In the laboratory, Gd2AlGe2 (C2/c) shows a unit cell of 21.62 Å³ per atom.

According to lab measurements, YbCuAs2 (P4/nmm) has a unit cell of a = 3.842 Å.

In the laboratory, La3AlO (Pm-3m, powder) shows a unit cell of a = 5.032 Å.

In the laboratory, CuTe (Pmmn) shows a unit cell of a = 3.149 Å, b = 4.086 Å, c = 6.946 Å.

In the laboratory, NiO (Fm-3m, film) shows a unit cell of a = 4.172 Å.

According to lab measurements, Bi2SmO4Cu2Se2 (I4/mmm, powder, 295 K) has a unit cell of a = 3.9 Å, c = 24.495 Å.

In the laboratory, TaV2 (Fd-3m) shows a unit cell of a = 7.16 Å, 15.29 Å³ per atom.

According to lab measurements, In0.714Pd0.852Au0.434 (Pm-3m) has a unit cell of a = 3.235 Å.